Sr2SnS5 has a wider energy gap (2.38 eV) than SrScCuS3 (2.24 eV).